Forbidden gap
- AlN: 6.2 eV
- Ni₃ZnN: 0 eV
- MnSiN₂: 3.5 eV
- Ba₃N: 0 eV
- Ca₂Si₅N₈: 4.96 eV
- SrTiN₂: 1.63 eV
- SrSi₂O₂N₂: 5.88 eV
- Li₃AlN₂: 4.4 eV
- NpN: 0 eV
- Cu₃N: 1.75 eV